Some typical values of the gap are 0.48 eV for AgPbBiSe3, 2.95 eV for Pb3Nb4O13, 0 eV for Ca5MnPb3, 4.88 eV for PbCl2, 0.2 eV for Pb0.8Sn0.2Te, 0.2 eV for PbBi2Te4, 0.34 eV for PbTe0.45Se0.35S0.2, 3.17 eV for PbSeO3, 0.28 eV for Pb0.88Ge0.12Se and 1.65 eV for Sr1.31Pb0.69GeSe4.